Eg(CsHgNCl2O3) = 3.1 eV. CsPbBrCl2 (Eg = 2.88 eV) is a semiconductor. CuAlBrCl3 is characterized by a gap of about 4.39 eV. The gap of CoCl2 is 3.35 eV.